Sn3PO4F3 has a 4.31 eV band gap. The band gap of GaF3 is about 9.8 eV. Bi7O5F11 is known to have a band gap of about 4.05 eV. For BiOF, Eg = 3.6 eV. Eg(LiBaF3) = 9.8 eV. The band gap in SrCuSF amounts to 3.1 eV. LaSF (Eg = 2.8 eV) is a semiconductor. Another example is K3WO3F3, with a band gap of around 4.3 eV. BiB2O4F is characterized by a band gap of about 4.43 eV. Eg(BaCuTeF) = 2.3 eV.